Measured properties

## Re2C (P63/mmc, by x-ray diffraction under compression, on a single crystal)
Measured results
pressure derivative of the bulk modulus: 5

## FeB4 (Pnnm, at room temperature, by x-ray diffraction under pressure, on a single crystal)
Measured results
pressure derivative of the bulk modulus: 3.5

## LaBi (Fm-3m, by x-ray diffraction under pressure, on a powder)
Measured results
pressure derivative of the bulk modulus: 5

## CeIrIn5 (P4/mmm, at 295 K, by high-pressure x-ray diffraction, on a powder)
Measured results
pressure derivative of the bulk modulus: 5.04